The band gap of beryllium oxide (BeO) is approximately 10.6 eV. MnO₂ (β) is characterized by a band gap of approximately 0.26 eV. Si₆O₃H₆ ($E_g$ = 2.6 eV) is a semiconductor. Sodium indate's band gap is approximately 3.9 eV. For lithium platinate (Li₂PtO₃), the band gap is around 2.3 eV. What is the band gap of lanthanum gallate (LaGaO₃)? It is 4.4 eV.